The band gap is 1.65 eV for ThSeO, 1.21 eV for TlInSe2, 1.8 eV for AgGaSe2, 1.7 eV for Tl4SiSe4, 4.88 eV for Li2Cd3(SeO3)4, 1.65 eV for CsHgSbSe3, 1.1 eV for Cu2NiSnSe4, 1.95 eV for Cd4SiSe6, 2.42 eV for ZnSe0.91Te0.09 and 2.9 eV for Na2ZnSe2.